For Cu2.10Zn1.02Ge0.77Si0.20Se4, E_g = 1.41 eV. Consider LiSi2N3, which has a bandgap of about 6.4 eV. Ta2Si is metallic, so its bandgap is 0 eV. Cu2ZnSiTe4 is characterized by a bandgap of 1.47 eV. U2Co3Si5 has no bandgap: it is a metal. CaIrSi3 is a metal (E_g = 0 eV).